Chromic iodide exhibits a band gap of 1.2 eV.

Take the band gap of cesium molybdenyl iodate (CsMoO3(IO3)) to be 3.1 eV.

For Hg3Te2I2, E_g = 1.93 eV.

It takes 3.1 eV to lift an electron across the band gap of Ba1.764H2.529I.